Laboratory data

When C9H7CrNO3 (P-1, 150 K) is measured, the unit cell is 10.85 Å³ per atom.

Researchers measured Am2O3 (Ia-3) and found that its unit cell is a = 11.03 Å, 16.77 Å³ per atom.

Researchers measured Hf2InC (P63/mmc, powder) and found that its unit cell is a = 3.309 Å, c = 14.723 Å.

When Zn0.97Cr0.03O (P63mc, doped, wurtzite) is measured, the unit cell is a = 3.248 Å.

When C9H7F2IN2 (C2/m, 296 K) is measured, the unit cell is 11.67 Å³ per atom.

Researchers measured Bi0.47Na0.47Ba0.054Ca0.006TiO3 (Pm-3m, ceramic, cubic perovskite, 300 K) and found that its unit cell is a = 3.896 Å.

When GdFeO3 (Pnma, powder) is measured, the unit cell is a = 5.578 Å.

Researchers measured Co6Mo6C (Fd-3m, powder, 295 K) and found that its unit cell is a = 10.903 Å.

Researchers measured Na2Ga2As3 (P21/c) and found that its unit cell is a = 13.175 Å, b = 6.705 Å, c = 14.459 Å.

When LaCo2B2 (I4/mmm, polycrystal) is measured, the unit cell is a = 3.61 Å, c = 10.2 Å.

When Zn(GaO2)2 (Fd-3m, powder) is measured, the unit cell is a = 8.338 Å.

Researchers measured NaAlSe2 (I4/mcm) and found that its unit cell is a = 7.76 Å, c = 6.16 Å.

Researchers measured Zn2SiO4 (R-3) and found that its unit cell is a = 13.949 Å, c = 9.288 Å, 12.42 Å³ per atom.

Researchers measured CuH2Pb2I3O2 (Fddd, 298 K) and found that its unit cell is a = 16.674 Å, b = 20.886 Å, c = 20.887 Å, 22.73 Å³ per atom.

Researchers measured CeO2 (Fm-3m, powder, fluorite) and found that its unit cell is a = 5.411 Å.

Researchers measured Co2.3Fe1.7N (Pm-3m, 25 nm) and found that its unit cell is a = 3.761 Å.

Researchers measured LiGaSi2O6 (C2/c, 303 K) and found that its unit cell is 10.12 Å³ per atom.

When FeTaO4 (P42/mnm) is measured, the unit cell is a = 4.679 Å.

Researchers measured YPb2 (Cmcm) and found that its unit cell is a = 4.55 Å, b = 16.46 Å, c = 4.45 Å, 27.77 Å³ per atom.

Researchers measured C8H24Br3N4Pd (C2, 100 K) and found that its unit cell is 9.60 Å³ per atom.

Researchers measured K3CdB5O10 (P21/c, 296 K) and found that its unit cell is 13.75 Å³ per atom.

Researchers measured C3H9N3O3 (P-1, 120 K) and found that its unit cell is a = 6.563 Å, b = 6.692 Å, c = 8.227 Å.

Researchers measured TbRu2PC (Cmcm) and found that its unit cell is c = 7.05 Å.

When SrPd5 (P6/mmm) is measured, the unit cell is a = 5.411 Å, c = 4.416 Å, 18.66 Å³ per atom.

Researchers measured Zr2Ni2InSb (F-43m) and found that its unit cell is a = 6.104 Å.

When MnAs (P63/mmc, powder, hexagonal NiAs-type, 300 K) is measured, the unit cell is a = 3.721 Å, c = 5.707 Å.

Researchers measured Hf2Ag3F14 (C2/m) and found that its unit cell is 14.76 Å³ per atom.

Researchers measured LuAuGe (P63mc) and found that its unit cell is a = 4.378 Å, c = 7.114 Å.

When Ca(BO2)2 (Pbcn, powder) is measured, the unit cell is a = 11.611 Å, b = 4.28 Å, c = 6.215 Å.

Researchers measured InSbO4 (P42/mnm) and found that its unit cell is a = 4.74 Å, c = 3.215 Å.

When SrCu1.75P2 (I4/mmm) is measured, the unit cell is a = 4.166 Å, c = 9.607 Å.

When Ca0.995Mg0.005TiO3 (Pnma) is measured, the unit cell is c = 5.386 Å.